With a gap of about 2.1 eV, Na3VS4 is a semiconductor.

V3O5 and PbVO2(SeO3)F have gaps of 0.62 and 2.69 eV, respectively.

IrV2 is metallic, so its gap is 0 eV.

The conduction band of PbTa2V2O11 lies around 2.24 eV above its valence band.

The conduction band of V4O7 lies about 0.15 eV above its valence band.